VRe3
Bandgap: 0 eV

ReSeS
Bandgap: 1.39 eV

Re2Sc
Bandgap: 0 eV

Rh7B3
Bandgap: 0 eV

CeRh2
Bandgap: 0 eV

RhSe2
Bandgap: 0.6 eV

LaRh3
Bandgap: 0 eV

Rh2Y3
Bandgap: 0 eV

Bi4Rh
Bandgap: 0 eV

RhGe4
Bandgap: 0 eV